For ZrNi2Sn, the gap is zero.

LaNiO3 is metallic, so its gap is 0 eV.

U3Ni3Sb4 has a 0.27 eV gap.

CeNi is a metal (E_g = 0 eV).

The conduction band of ErNi0.96Sb lies about 0.1 eV above its valence band.

Ni3Sn2S2 is a metallic conductor, and has no gap.

What is the gap of CeNi2Si2? It has none, as it is a metal.

For LaNi2P2, the gap is zero.

The gap of Ni3Th7 is 0 eV, as it is metallic.

Li0.062Ni0.938O has a 3.89 eV gap.